Re6S8Br2
Band-gap energy: 1.7 eV

Cs2SnCl4.25Br1.75
Band-gap energy: 3.77 eV

Cs2SnI5.28Br0.72
Band-gap energy: 1.29 eV

Nb2SC
Band-gap energy: 0 eV

Mo2GaC
Band-gap energy: 0 eV

CeB2Rh2C
Band-gap energy: 0 eV